Eg(Sr2CaTeO6) = 3.75 eV. The forbidden gap in strontium hafnate (SrHfO3) amounts to about 6.1 eV.